| composition | value [1e-12 m^2/N], measured |
|---|---|
| KCl (Fm-3m): Piezo-optic constant q12 at 10.6 micrometres: change of 1/n^2 for light polarised perpendicular to a uniaxial stress along a cube axis, per unit stress (tensile stress positive; a positive value means tension lowers the refractive index) | 2.8 |